Laboratory data

Experiment gives H12PbC3Br4N2 (P212121, 100 K) a unit cell of a = 6.076 Å, b = 8.393 Å, c = 23.743 Å, 13.76 Å³ per atom.
Experiments find that C16H20Cl2N2O6 (C2/c, 180 K) has a unit cell of a = 17.844 Å, b = 5.425 Å, c = 19.596 Å.
Experiments find that Fe1.89Ni1.11P (I-4, 295 K) has a unit cell of a = 9.043 Å, c = 4.461 Å.
Experiment gives Sb5IO7 (P21/c) a unit cell of 19.20 Å³ per atom.
Experiment gives MnO2 (P42/mnm) a unit cell of a = 4.4 Å, c = 2.87 Å, 9.26 Å³ per atom.
Experiment gives Ge2Sb2Te5 (P-3m1) a unit cell of a = 4.25 Å, c = 17.27 Å.
Experiment gives HoSiIr (Pnma) a unit cell of a = 6.77 Å, b = 4.175 Å, c = 7.443 Å, 17.53 Å³ per atom.
Experiments find that EuPd1.944Au0.056Si2 (I4/mmm, 295 K) has a unit cell of a = 4.246 Å, c = 9.866 Å.
Experiments find that Ca2N (R-3m, powder) has a unit cell of a = 3.624 Å, c = 19.1 Å.
Experiments find that AgH5C4N2 (P21/c, 200 K) has a unit cell of 10.50 Å³ per atom.
Experiments find that H4C5S3O2 (P21/c, 223 K) has a unit cell of 12.86 Å³ per atom.
Experiment gives KMnSb (P4/nmm) a unit cell of a = 4.629 Å, c = 8.121 Å, 29.00 Å³ per atom.
Experiments find that Hf5Sn3 (P63/mcm) has a unit cell of a = 8.391 Å, c = 5.823 Å, 22.19 Å³ per atom.
Experiment gives PrGaCo (Pnma) a unit cell of a = 6.757 Å, b = 4.598 Å, c = 7.405 Å, 19.17 Å³ per atom.
Experiment gives Si3N4 (P63/m) a unit cell of a = 7.609 Å, c = 2.908 Å, 10.42 Å³ per atom.
Experiments find that Li6VCl8 (Fm-3m) has a unit cell of a = 10.294 Å, 18.18 Å³ per atom.
Experiments find that B4.28C0.66Si0.06 (R-3m) has a unit cell of a = 5.629 Å, c = 12.291 Å.
Experiment gives CoO (Fm-3m) a unit cell of a = 4.26 Å.
Experiment gives H2SO4 (C2/c) a unit cell of 11.15 Å³ per atom.
Experiments find that ZrCl3 (P63/mcm, powder) has a unit cell of a = 6.384 Å, c = 6.134 Å.
Experiment gives C10H10NO3 (P-1, 150 K) a unit cell of 9.17 Å³ per atom.
Experiment gives BaBiClO2 (Cmcm) a unit cell of a = 5.88 Å, b = 12.945 Å, c = 5.677 Å.
Experiments find that Rb2C2O4 (Pbam) has a unit cell of a = 11.288 Å, b = 6.295 Å, c = 3.622 Å.
Experiment gives K2FeF5 (C2/m, powder) a unit cell of a = 13.092 Å, b = 5.731 Å, c = 7.311 Å.
Experiments find that GaF3H0.07O0.07 (Cmcm) has a unit cell of a = 7.21 Å, b = 12.398 Å, c = 7.333 Å.
Experiments find that Nd0.4Sm0.4Eu0.4Gd0.4Yb0.4Zr2O7 (Fd-3m, pyrochlore) has a unit cell of a = 10.554 Å.
Experiments find that H5C2SN3O (P21/c, 293 K) has a unit cell of 10.65 Å³ per atom.
Experiments find that Li2TlAu (F-43m) has a unit cell of a = 6.549 Å.
Experiments find that Ti0.48Nb0.52N (Fm-3m, film) has a unit cell of a = 4.33 Å.
Experiment gives CaIrO3 (Cmcm) a unit cell of a = 3.143 Å, b = 9.882 Å, c = 7.302 Å, 11.34 Å³ per atom.
Experiment gives (Li0.85Fe0.15OH)FeS (P4/nmm, powder, tetragonal, anti-PbO type FeS layers with hydroxide spacers, 300 K) a unit cell of a = 3.704 Å, c = 8.888 Å.
Experiments find that TmPO4 (I41/amd, powder, zircon) has a unit cell of a = 6.822 Å, c = 5.98 Å.